For CsPb2Cl0.93Br4.07, Eg = 3.88 eV.

Another example is InSb2Se4Br, with a band gap of 1.35 eV.

Pb7S2Br10 has a band gap of about 2.0 eV.

Hg3AsS4Br has a band gap of approximately 2.43 eV.

CsPbBrCl2's band gap is about 2.88 eV.

How wide is the band gap in Hg3AsSe4Br? It's about 2.1 eV.